Reported measurements

Experiment gives Nb2GeC (P63/mmc, film) a unit cell of c = 12.82 Å.
Experiment gives Th2S3 (Pnma) a unit cell of a = 10.99 Å, b = 3.96 Å, c = 10.85 Å, 23.61 Å³ per atom.
Experiments find that BaHo2ZnO5 (Pnma, powder) has a unit cell of a = 12.342 Å, b = 5.712 Å, c = 7.071 Å.
Experiment gives Li11Si2PS12 (P42/nmc, powder, 295 K) a unit cell of a = 8.691 Å, c = 12.57 Å.
Experiment gives CeNi (Cmcm, 295 K) a unit cell of a = 3.77 Å, b = 10.46 Å, c = 4.37 Å.
Experiment gives ZnH8C6O4 (P2/c, 123 K) a unit cell of 9.40 Å³ per atom.
Experiments find that ThSe (Fm-3m) has a unit cell of a = 5.875 Å, 25.35 Å³ per atom.
Experiments find that Ba4LiTa3O12 (P63mc) has a unit cell of a = 5.802 Å, c = 19.085 Å, 13.91 Å³ per atom.
Experiments find that Na10SrSn12 (I-43m, 293 K) has a unit cell of a = 11.218 Å, 30.69 Å³ per atom.
Experiment gives ZrIn3 (I4/mmm) a unit cell of a = 4.248 Å, c = 9.785 Å.
Experiment gives Ba2NiWO6 (Fm-3m) a unit cell of a = 8.064 Å, 13.11 Å³ per atom.
Experiments find that Li5PS (Fm-3m, disordered anti-fluorite solid solution, 296 K) has a unit cell of a = 5.9 Å.
Experiment gives C14H24N2O4 (P21/c, 180 K) a unit cell of a = 13.245 Å, b = 5.402 Å, c = 11.996 Å.
Experiments find that Al0.25In0.75N (P63mc, film) has a unit cell of a = 3.46 Å.
Experiment gives C11H21 (P-1, 173 K) a unit cell of 7.97 Å³ per atom.
Experiments find that BaFe0.89F4 (Cmc21) has a unit cell of a = 4.259 Å, b = 14.964 Å, c = 5.768 Å.